It takes approximately 2.21 eV to lift an electron across the band gap of K3Ta2AsS11. $E_g$(K3Ta2S11) = 2.21 eV.